UIr3 has no band gap: it is a metal. What is the band gap of CeIrSn? It has none, as it is a metal. Ir3Si5 is a semiconductor with a band gap of 1.2 eV. V3Ir has a band gap of 0 eV. It is a metal. Ge7Ir3 has no band gap: it is a metal. What is the band gap of Ir5Th? It has none, as it is a metal. Ba8Al2IrO14 has a band gap of around 0.7 eV. Na2IrO3 is a narrow-gap material whose band gap is around 0.42 eV. NpIr2 is a metal ($E_g$ = 0 eV). The band gap of Ir2Sc is 0 eV, as it is metallic.